Pb2WO5 (C2/m) is known to have a band gap of approximately 3.9 eV. The valence and conduction bands of Zn0.9Ga0.1N0.1O0.9 are separated by 2.82 eV. The band gap in Na2Nb4O11 amounts to 3.6 eV. SrCuO2 has a 1.42 eV band gap. Another example is GdFeO3, with a band gap of about 2.21 eV. Consider SrGeO3 (Pm-3m), which has a band gap of around 2.7 eV.